Table 4. Band gap of some solids
Material	$E_g$ (eV)
CsNiI₃	1.47
YNiGe₃	0
nickel antimonide sulfide (NiSbS)	0
LaNiBN	0